| Material | Band gap (eV) |
|---|---|
| Zn0.1Cd0.9Te0.1S0.9 | 2.16 |
| ZnSnSb2 | 0.4 |
| LaZn3P3 | 0.4 |
| Zn(IO3)2 | 3.9 |